Experiment gives PuO2 (Fm-3m, polycrystal) a melting point of 3050 K.
Experiments find that Ba3WO6 (Fm-3m) has a melting point of 2068 K.
Experiment gives C24H20Si (P-421c) a melting point of 507.1 K.
Experiments find that AlHo2 (Pnma) has a melting point of 1291 K.
Experiments find that BaSi2 (Pnma) has a melting point of 1453 K.
Experiments find that MnGaNi2 (Pm-3m) has a melting point of 1382 K.
Experiments find that C11H24 (Fmmm) has a melting point of 247.6 K.
Experiments find that PuCl3 (P63/m) has a melting point of 1040 K.
Experiment gives YbAu2 (I4/mmm) a melting point of 1513 K.
Experiment gives CsSnI3 (Pm-3m) a melting point of 725 K.
Experiments find that CeSb (Fm-3m) has a melting point of 2033 K.
Experiment gives CsHg2 (Imma) a melting point of 481 K.